Measured properties

CrTe2 (P-3m1, powder, 1.6 K) | experimental | unit cell a = 3.796 Å, c = 6.026 Å
Sr1.94Ca0.06NiWO6 (I4/m) | experimental | unit cell a = 5.569 Å, c = 7.927 Å
CeFe9Si4 (I4/mcm, tetragonal, ordered NaZn13-derived, 296 K) | experimental | unit cell a = 7.891 Å, c = 11.653 Å
Li4Sm3Ge4 (Immm, 200 K) | experimental | unit cell a = 4.367 Å, b = 6.772 Å, c = 14.513 Å, 19.51 Å³ per atom
C5H3O5N3 (Pna21, 298 K) | experimental | unit cell a = 12.335 Å, b = 9.636 Å, c = 5.738 Å, 10.66 Å³ per atom
Co1.1MnGa1.9 (Fm-3m) | experimental | unit cell a = 5.839 Å
H4C6IClO (P21/c, 296 K) | experimental | unit cell 14.23 Å³ per atom
Y3Al3NiGe2 (P-62m) | experimental | unit cell a = 6.948 Å, c = 4.157 Å, 19.31 Å³ per atom